Band-gap energy
- Cs2HgSn3S8: 2.72 eV
- NaIn5S8: 2.4 eV
- gadolinium sesquisulfide: 2.55 eV
- Cu2HgSnS4: 0.9 eV